| Compound | Eg (eV) |
|---|---|
| Ni₃CuN | 0 |
| Cu2.95SbSe4 | 0.29 |
| Gd₂CuO₄ | 1.41 |
| Cu0.59Ga0.575Ge0.42S2 | 2.41 |